Band gap
- SrCdGeSe4: 1.9 eV
- Ge2SeS: 1.28 eV
- Ba3Ta2Se9: 1.6 eV
- Sn2SbSe2I3: 1.22 eV